Laboratory data

MgCO3 (R-3c, powder, at 589 nm, along c) was studied experimentally, and its refractive index equals 1.51.